The conduction band of Sr2Co(BO3)2 lies around 3.5 eV above its valence band. Tristrontium aluminate is known to have a band gap of around 6.3 eV. With a band gap of approximately 4.7 eV, SrLiAl3N4 is a wide-gap material. With a band gap of 3.52 eV, Sr3GeOSe4 is a wide-gap material. Cu2SrSiS4 possesses a band gap of about 3.04 eV. The band gap of Sr2Sb2S3O2 is 2.44 eV.